ZnV2O6 possesses a forbidden gap of around 2.09 eV. V3In is metallic, so its forbidden gap is 0 eV. V5O9 possesses a forbidden gap of about 0.2 eV. VN has a forbidden gap of 0 eV. It is a metal. Another example is K2V3O8, with a forbidden gap of 0.5 eV. For GaV, the forbidden gap is zero.